BaZr0.8Sn0.2O3 is a wide-gap material with a band gap of around 4.5 eV. Going from BaHf0.45Zr0.55S3 to Ba0.6Sr0.4TiO3, the band gap rises from 1.88 eV to 3.1 eV. With a band gap of 0.35 eV, BaGa₂Sb₂ is a narrow-gap material.